Sn3Sb2
Band-gap energy: 0 eV

Ca2InSbO6
Band-gap energy: 4.5 eV

LaFe4Sb12
Band-gap energy: 0 eV

MgAgSb
Band-gap energy: 0.16 eV

LaSb2
Band-gap energy: 0 eV

Mg3Sb1.1Bi0.9
Band-gap energy: 0.24 eV